Some typical values of the band gap are 3.6 eV for Y₄S₃(Si₂O₇), 0 eV for PrSi, 2.0 eV for SiB₃ and 2.34 eV for KYbSiS₄.